{"formula": "YbCoC2 (Amm2, of the Yb moments, by magnetic susceptibility, on a polycrystal, for Yb)", "source": "experimental", "Néel temperature [K]": 26}
{"formula": "CoF2 (P42/mnm, by inelastic neutron scattering, on a powder)", "source": "experimental", "Néel temperature [K]": 38}
{"formula": "PrPd2Si2 (I4/mmm, from the heat capacity, on a polycrystal)", "source": "experimental", "Néel temperature [K]": 3}
{"formula": "O7SbTb3 (Cmcm, where the 8-coordinated Tb ions order, by magnetic susceptibility)", "source": "experimental", "Néel temperature [K]": 7.8}
{"formula": "Al8EuFe4 (I4/mmm, of the Fe moments, from susceptibility and Mössbauer spectra, for Fe)", "source": "experimental", "Néel temperature [K]": 140}
{"formula": "NdGaO3 (Pnma)", "source": "experimental", "Néel temperature [K]": 0.97}
{"formula": "UTeO (P4/nmm, roughly, by neutron diffraction, on coaligned single crystals)", "source": "experimental", "Néel temperature [K]": 150}
{"formula": "KCeS2 (R-3m, from the specific heat, on a single crystal)", "source": "experimental", "Néel temperature [K]": 0.38}